Another example is CsCdYSe₃, with a bandgap of 2.54 eV.

For Ca₂CdAs₂, $E_g$ = 1.0 eV.

How wide is the bandgap in C₂H₈CdI₂N₄S₂? It's about 3.83 eV.

CaV₂O₄ has a bandgap of 0.07 eV.

CaCd₂P₂ exhibits a bandgap of approximately 1.58 eV.

Consider CaCl₂, which has a bandgap of about 10.5 eV.